According to lab measurements, AuSn2 (Pbca, polycrystal) has a nanoindentation hardness of 2.9 GPa.
In the laboratory, Ca3SiO5 (P-1) shows a nanoindentation hardness of 8.7 GPa.